K4GeP4S12 has a band gap of around 3.0 eV.

RuS1.95 is a semiconductor whose band gap is 1.36 eV.

The band gap is 1.98 eV in Cu2ZnSn0.3Ge0.7S4, against 0.9 eV in TlS.

Another example is WS2, with a band gap of around 1.35 eV.

It takes around 2.38 eV to lift an electron across the band gap of MgY2S4.

GaS has a 2.5 eV band gap.

Li2CdSnS4 exhibits a band gap of 3.26 eV.

Eg(Cu2BaSnSe2S2) = 1.63 eV.

VTa3S6 is a metal, with no band gap.